Experimental results

Experiment gives SrSnO3 (Pnma, polycrystal, 295 K) a thermal conductivity of 4.5 W/(m K).
Experiment gives BaO (Fm-3m, 300 K) a thermal conductivity of 2.3 W/(m K).
Experiment gives BAs (F-43m, 295 K) a thermal conductivity of 1320 W/(m K).
Experiments find that ZnSiAs2 (I-42d, 300 K) has a thermal conductivity of 14 W/(m K).
Experiments find that Zr0.942Y0.058O1.971 (P42/nmc, 295 K) has a thermal conductivity of 3.2 W/(m K).
Experiments find that CoSi0.93Ge0.07 (P213, subtracted, 295 K) has a thermal conductivity of 7.5 W/(m K).
Experiment gives CsSnI3 (Pnma, nanostructure, subtracted, 295 K) a thermal conductivity of 0.38 W/(m K).
Experiment gives Yb(MgBi)2 (P-3m1, polycrystal, subtracted, 295 K) a thermal conductivity of 2.62 W/(m K).
Experiment gives Mg3Sb1.5Bi0.49Te0.01 (P-3m1, subtracted, 295 K) a thermal conductivity of 0.78 W/(m K).
Experiments find that TlCuZrSe3 (Cmcm, 295 K) has a thermal conductivity of 1.15 W/(m K).
Experiment gives Zn(CrSe2)2 (Fd-3m, polycrystal, 295 K) a thermal conductivity of 3.1 W/(m K).
Experiment gives TiS3 (P21/m, polycrystal, 95% dense, 323 K) a thermal conductivity of 3.5 W/(m K).
Experiments find that CdCr2Se4 (Fd-3m, polycrystal, 295 K) has a thermal conductivity of 3 W/(m K).
Experiment gives Y2SiO5 (C2/c, polycrystal, 295 K) a thermal conductivity of 1.95 W/(m K).
Experiments find that Ba(CuSe)2 (Pnma, polycrystal, 97% dense, 303 K) has a thermal conductivity of 1.06 W/(m K).
Experiment gives Sr0.34Ba0.66F2 (Fm-3m, 300 K) a thermal conductivity of 2.95 W/(m K).
Experiments find that BaTiO3 (P4mm, in the basal plane, 295 K) has a thermal conductivity of 3.9 W/(m K).
Experiment gives In0.84Ga0.16N (P63mc, film, 222 nm, 295 K) a thermal conductivity of 5.6 W/(m K).
Experiment gives Nd0.85Fe4Sb12.00 (Im-3, 97% dense, subtracted, 300 K) a thermal conductivity of 0.96 W/(m K).
Experiments find that ZnWO4 (P2/c, along b, 300 K) has a thermal conductivity of 3.17 W/(m K).
Experiment gives Hf3Co(CuS4)2 (Fd-3m, 298 K) a thermal conductivity of 0.79 W/(m K).
Experiment gives Pb0.8Sn0.2Te0.7Se0.3 (Fm-3m, subtracted, 295 K) a thermal conductivity of 0.63 W/(m K).
Experiments find that BaTiO3 (P4mm, in the basal plane, 300 K) has a thermal conductivity of 5 W/(m K).
Experiments find that Er2SiO5 (C2/c, polycrystal, 295 K) has a thermal conductivity of 1.3 W/(m K).